CePdIn
Band gap: 0 eV

TlInS₂
Band gap: 2.2 eV

BaCu₃InS₄
Band gap: 2.02 eV

Ga0.2In0.8Sb
Band gap: 0.23 eV

In₂S₃
Band gap: 2.0 eV

Cu0.2Ag0.8InTe2
Band gap: 0.93 eV

InSbSe₃
Band gap: 1.1 eV

InTe
Band gap: 0.22 eV

Ga1.4In0.6O3
Band gap: 3.98 eV

InBO₃
Band gap: 5.3 eV